The forbidden gap is 6.18 eV in CH4N2O, against 3.2 eV in CoC2(SN)2.

VN0.80 is a metal, with no forbidden gap.

With a forbidden gap of 0.93 eV, Ti3N4 is a semiconductor.